{"formula": "Cu2ZnGeSe4 (I-42m, polycrystal, elastic)", "source": "experimental", "Debye temperature [K]": 260}
{"formula": "SrNi5As3 (Cmcm, from the low-temperature heat capacity, on a single crystal)", "source": "experimental", "Debye temperature [K]": 338}
{"formula": "Pr(Sb3Ru)4 (Im-3, calorimetric)", "source": "experimental", "Debye temperature [K]": 232}
{"formula": "Al (Fm-3m)", "source": "experimental", "Debye temperature [K]": 428}
{"formula": "CaPtAs (I41md, tetragonal noncentrosymmetric CaPtAs type, calorimetric)", "source": "experimental", "Debye temperature [K]": 260}
{"formula": "Lu (P63/mmc, elastic)", "source": "experimental", "Debye temperature [K]": 184.5}
{"formula": "In (I4/mmm)", "source": "experimental", "Debye temperature [K]": 108}
{"formula": "Mg3Bi1.99Te0.01 (P-3m1, calorimetric)", "source": "experimental", "Debye temperature [K]": 177}
{"formula": "YNi2B2C (I4/mmm, calorimetric)", "source": "experimental", "Debye temperature [K]": 490}
{"formula": "LaRh3Si2 (Imma, ceramic, orthorhombic ErRh3Si2 type, calorimetric)", "source": "experimental", "Debye temperature [K]": 428}
{"formula": "LaRuAsO (P4/nmm, ceramic, ZrCuSiAs type, tetragonal, calorimetric)", "source": "experimental", "Debye temperature [K]": 330}
{"formula": "Fe2.64GeTe2 (P63/mmc, hexagonal layered van der Waals, calorimetric)", "source": "experimental", "Debye temperature [K]": 230}